SrLaCuS3 (E_g = 1.86 eV) is a semiconductor. It takes approximately 1.87 eV to lift an electron across the band gap of CuAlGaO4. UCu2Si2 is a metal, with no band gap. For SrCuO2, E_g = 1.42 eV. CFTS is a semiconductor with a band gap of 1.5 eV. The band gap of C16H24Cl4CuN2 is approximately 2.53 eV. CuPd is a metal, with no band gap. NaZrCuSe3 is known to have a band gap of about 1.0 eV. BaCu3InS4 has a 2.02 eV band gap. What is the band gap of Cu2Ga4Te7? It is about 1.04 eV.